Experimental results

formula, source, value [dimensionless]
"K (Im-3m, 298 K): Thermodynamic Grüneisen parameter of bcc K at 298 K under 25 kbar of hydrostatic pressure (V/V0 = 0.697); down from 1.27 at zero pressure", measured, 0.76